Consider TmCrO3, which has a band gap of 3.29 eV. CuCrO2 is a wide-gap material. Its band gap is 3.2 eV.